AgGaGeS4 has an energy gap of 2.8 eV.

The energy gap in Sr3GeOSe4 amounts to 3.52 eV.